The conduction band of KThCuS3 lies about 2.95 eV above its valence band. Take the gap of CuInS0.4Se1.6 to be 0.99 eV. Rb2TiCu2S4's gap is around 2.19 eV. Another example is copper(I) tetrabromoaluminate, with a gap of 4.39 eV. Copper(II) orthovanadate's gap is about 2.0 eV. For Cu2BaGeSe4, the gap is approximately 1.88 eV. Another example is copper manganese tin selenide, with a gap of 0.88 eV. Eg(Cu2ZnSnS0.92Se3.08) = 1.19 eV. It takes 2.36 eV to lift an electron across the gap of Cu0.65Ga0.615Ge0.375S2. K3Cu3Th2S7 possesses a gap of approximately 2.49 eV.